Sr₂Co(BO₃)₂ is a wide-gap material. Its band gap is 3.5 eV.

Sr₂V₂Se₃O₁₃ is known to have a band gap of 2.96 eV.

Going from Sr₂ZnGe₂OS₆ to Sr2Ni0.6Zn0.4TeO6, the band gap rises from 3.3 eV to 3.8 eV.